CeIn7Pt2 (I4/mmm, in the basal plane, at 300 K, by infrared reflectivity, on a single crystal) was studied experimentally, and its plasma energy equals 4.91 eV.